Table 7. Gap of some solids
Material	E_g (eV)
Lu2S3	3.18
LuH2	0
Ge10Lu5Rh4	0
B4LuRu4	0
LuCu2Si2	0
LuN	1.6
Lu2NiMnO6	1.56
Lu0.5Sc0.5FeO3	1.75
LuNi4P2	0
Ir3Lu	0